MnU6 is a metallic conductor, and has no bandgap.

UPtGa5 is a metal ($E_g$ = 0 eV).

Uranium diboride (UB2) is a metal ($E_g$ = 0 eV).

Uranium monoarsenide (UAs) is a metal ($E_g$ = 0 eV).

URhIn5 is a metal, with no bandgap.

URuGa has no bandgap: it is a metal.